Measured properties

Task: give the experimental result for Ar (Fm-3m).
Answer: volume change on melting 14.4 %

Q: What volume change on melting has been measured for Kr (Fm-3m)?
A: 15.1 %.